Sc₂O₃ is characterized by a forbidden gap of 6.0 eV.

CoSc is a metal (E_g = 0 eV).

What is the forbidden gap of Sc₆NiTe₂? It has none, as it is a metal.

Take the forbidden gap of ScCuCa0.01O2 to be 3.91 eV.

PtSc is a metallic conductor, and has no forbidden gap.

USb₂ is a metal, with no forbidden gap.

Si₂Sb₂Te₅ exhibits a forbidden gap of 0.62 eV.

SbF₃ is known to have a forbidden gap of 4.3 eV.

For Rb₇Sb₃Cl₁₆, E_g = 3.27 eV.

The forbidden gap of SrFe₄Sb₁₂ is 0 eV, as it is metallic.